{"formula": "InAs (F-43m, film, 295 K): Approximate frequency (absolute, not a shift) of the InN-like transverse optical mode that appears when N replaces As in InAs, in layers with up to 3% N, at room temperature", "source": "experimental", "value [cm-1]": 440}
{"formula": "BaTiO3 (Amm2, film, 295 K): Room-temperature frequency of the E(1TO) soft mode in a (001) BaTiO3/SrTiO3 superlattice with equally thick layers and a period of 136 Å (about 17 Ba then 17 Sr planes); it is about 35 cm-1 in a plain BaTiO3 film and rises as the period shortens", "source": "experimental", "value [cm-1]": 115}
{"formula": "S (R-3, polycrystal, 295 K): Raman frequency of the Eg S-S stretching mode of rhombohedral S6 compressed to 8.3 GPa at room temperature (452 cm-1 at ambient pressure in earlier work)", "source": "experimental", "value [cm-1]": 466.3}
{"formula": "NaCl (Fm-3m): Frequency of the far-infrared resonant mode induced by an isolated F ion substituting for Cl in NaCl, in the dilute limit (an absolute frequency, not a shift)", "source": "experimental", "value [cm-1]": 59.5}
{"formula": "Cd(GaO2)2 (Fd-3m, powder, 295 K): Photon energy of the photoluminescence excitation maximum of the host's self-activated emission with 20% of the Cd in CdGa2O4 replaced by Zn, up from 30,581 cm-1 without Zn (an excitation peak that follows the gap, not an absorption edge)", "source": "experimental", "value [cm-1]": 31646}
{"formula": "MgSiO3 (Pnma, polycrystal): Crystal-field stabilisation energy per Fe2+ ion on the Mg site of Mg0.94Fe0.06SiO3 perovskite (positive is stabilising; not a substitution or mixing enthalpy), from its absorption bands with the ground-state splitting taken as 500 cm-1", "source": "experimental", "value [cm-1]": 4350}
{"formula": "InCuSe2 (I-42d, film): Raman frequency of the totally symmetric A1 mode in the CuAu-ordered (P-4m2) modification of CuInSe2, about 10 cm-1 higher than the 175 cm-1 A1 mode of chalcopyrite CuInSe2", "source": "experimental", "value [cm-1]": 185}
{"formula": "Ga2O3 (R-3c, film): Frequency of the second-lowest Eu infrared TO phonon of corundum Ga2O3 with 26% of Ga replaced by Al; up from 332.4 cm-1 with no Al", "source": "experimental", "value [cm-1]": 348.5}
{"formula": "Ga2O3 (R-3c, film): Frequency of the second-highest Eu infrared TO phonon of corundum Ga2O3 with 7% of Ga replaced by Al; up from 474.3 cm-1 with no Al", "source": "experimental", "value [cm-1]": 486.5}
{"formula": "ZrS3 (P21/m): Wavenumber of the lower of two extra S-S stretching Raman components that appear above the 525 cm-1 mode of ZrS3 when 15-19% of the Zr is replaced by Ti (three-mode behaviour)", "source": "experimental", "value [cm-1]": 542}
{"formula": "InAs (F-43m, film, 80 K): Frequency (absolute, not a shift) of the local vibrational mode of 14N substituting for As in InAs, with 2.2% of the As replaced by N, at 80 K", "source": "experimental", "value [cm-1]": 443}
{"formula": "Ga2O3 (R-3c): Frequency of the second-lowest Eu infrared TO phonon with all Ga of corundum Ga2O3 replaced by Al (sapphire); up from 332.4 cm-1 with no Al", "source": "experimental", "value [cm-1]": 439.3}
{"formula": "HfN (Fm-3m): Position of the optical (nitrogen) Raman band, a phonon density-of-states peak, under 21 GPa of pressure; up from 521 cm-1 at 0 GPa", "source": "experimental", "value [cm-1]": 564}
{"formula": "SiO2 (P3121): Frequency of the strongest A1 Raman line of alpha-quartz with 93.3% of Si replaced by Ge, at room temperature; down from 463.6 cm-1 in pure SiO2", "source": "experimental", "value [cm-1]": 443.4}
{"formula": "YInO3 (P63cm, powder, 10 K): Axial zero-field splitting D (single-ion magnetic anisotropy) of the high-spin S = 5/2 Fe3+ dopant replacing 10% of In in hexagonal YInO3, at 10 K; H = D[Sz^2 - S(S+1)/3], so negative D means an easy axis with mS = +-5/2 lowest; rhombic term E is zero", "source": "experimental", "value [cm-1]": -1.095}
{"formula": "ZrGeO4 (I41/a): Raman position of the upper Bg Ge-O bending band in ZrGeO4 with 10-15% Ti substituted on the Ge site; Ti lowers it from 565.6 cm-1 in the undoped crystal", "source": "experimental", "value [cm-1]": 559.8}
{"formula": "MgB2 (P6/mmm, film): Approximate softening (positive = lower frequency; 3.3%) of the E2g Raman mode near 600 cm-1 with greater biaxial tension in the basal (0001) plane of MgB2: a 340 nm film on SiC against a less stretched 80 nm film on sapphire. The two films' strain difference isn't stated; the largest tensile strain in the study is about 0.55%", "source": "experimental", "value [cm-1]": 20}
{"formula": "Cs2TeCl6 (Fm-3m): Raman frequency of the Eg asymmetric Te-halogen stretch with all Cl replaced by Br (Cs2TeBr6), down from 246 cm-1 in pure Cs2TeCl6", "source": "experimental", "value [cm-1]": 152}
{"formula": "HfN (Fm-3m): Position of the lower (transverse) zone-boundary acoustic Raman band under 21 GPa of pressure; up from 125 cm-1 at 0 GPa", "source": "experimental", "value [cm-1]": 146}
{"formula": "Te (P3121, film): Approximate frequency of the new Raman mode, assigned to Te-Se bond vibration, that appears when Se replaces part of the Te in Te-rich trigonal Te-Se (pure Te has its A1 and E modes at 123.1 and 142.2 cm-1)", "source": "experimental", "value [cm-1]": 175}
{"formula": "AgSbTe2 (P4/mmm, powder): Frequency of the higher of the two Raman modes of AgSbTe2 assigned to the cation-ordered R-3m structure (the P4/mmm structure has no Raman-active mode)", "source": "experimental", "value [cm-1]": 149.1}
{"formula": "Ag (Fm-3m, 4-layer polytype, 4 K): Frequency at 4 K of the Raman-active phonon that appears when silver has the hexagonal 4H (P63/mmc) structure instead of fcc, which has no first-order Raman mode", "source": "experimental", "value [cm-1]": 64.3}
{"formula": "Te (P3221): Hole excitation energy of the shallow acceptor in tellurium (approximate zero-field far-infrared photoconductivity peak at liquid-helium temperature); tentatively assigned to Sb or Bi acceptors, and much stronger in Sb-doped or Bi-doped crystals than in undoped ones", "source": "experimental", "value [cm-1]": 11}
{"formula": "ScN (Fm-3m, film): Approximate position of the upper of two disorder-activated optical Raman peaks (local modes at the Ti and Sc sites, not zone-centre phonons) of rocksalt Sc0.81Ti0.19N (19% of Sc replaced by Ti); it rises with Ti content, to 640 cm-1 at 88% Ti", "source": "experimental", "value [cm-1]": 570}